NiBi3 (Pnma, McMillan) was studied experimentally, and its electron–phonon coupling constant equals 0.91.

As measured, TaSe2 (P63/mmc, McMillan) is found to have an electron–phonon coupling constant of 0.37.

As measured, ZrOs2 (P63/mmc, polycrystal, McMillan) is found to have an electron–phonon coupling constant of 0.53.

Al2Mo3C (P4132, polycrystal, McMillan) was studied experimentally, and its electron–phonon coupling constant equals 0.8.

As measured, Nb0.3Ta0.7 (Im-3m, McMillan) is found to have an electron–phonon coupling constant of 0.68.

Ta0.5V0.5 (Im-3m, McMillan) was studied experimentally, and its electron–phonon coupling constant equals 0.56.

As measured, Cu0.04PdTe2 (P-3m1, doped, CdI2 type, Cu intercalated, McMillan) is found to have an electron–phonon coupling constant of 0.64.

As measured, ZrRe2 (P63/mmc, hexagonal C14 Laves (MgZn2-type), McMillan) is found to have an electron–phonon coupling constant of 0.69.

As measured, PdTe2 (P-3m1, McMillan) is found to have an electron–phonon coupling constant of 0.57.

SnAs (Fm-3m, McMillan) was studied experimentally, and its electron–phonon coupling constant equals 0.66.

As measured, LaRu4P12 (Im-3, McMillan) is found to have an electron–phonon coupling constant of 0.57.